Band gap
- Eu(MgBi)2: 0.3 eV
- EuNi2P4: 0 eV
- LiEuPSe4: 2.0 eV
- EuSe: 1.8 eV
- EuCu5: 0 eV
- Eu(CdP)2: 1.23 eV
- EuIr4In2Ge4: 0.26 eV
- Eu2SiO4: 2.5 eV
- EuZrS3: 1.09 eV
- EuAuIn: 0 eV